The band gap is 1.02 eV for CuIn0.88Ga0.12Se2, 1.3 eV for CdCr2Se4, 2.48 eV for NaInS0.5Se1.5, 0.74 eV for TlSe, 1.6 eV for BaSe3, 2.27 eV for MnPSe3, 1.96 eV for Pb2Pd(SeO3)2Cl2, 0.9 eV for RuSe2, 0 eV for Tl2Mo6Se6 and 2.62 eV for Li2MgSnSe4.